The band gap of CaPtAs is 0 eV, as it is metallic.

BAs has a wider band gap (1.82 eV) than ZnGeAs2 (1.15 eV).

What is the band gap of KFe2As2? It has none, as it is a metal.

PtAs2 is characterized by a band gap of around 0.5 eV.

YZnAsO is a semiconductor. Its band gap is about 1.9 eV.

Consider Tl2Sn(AsS3)2, which has a band gap of about 1.68 eV.

The valence and conduction bands of K7TaAs4 are separated by 1.8 eV.

With a band gap of 2.2 eV, GaP0.8As0.2 is a semiconductor.

What is the band gap of In0.93Ga0.07As? It is 0.48 eV.